Some typical values of the forbidden gap are 2.78 eV for Zn0.24Ga0.76N0.76O0.24 and 1.1 eV for lutetium manganite.